- Er2CoGa8 (P4/mmm, of the Er moments, by neutron diffraction, on a powder, for Er): Néel temperature (measured) 3 K
- ScCrO3 (Pnma, by magnetic susceptibility and heat capacity): Néel temperature (measured) 73 K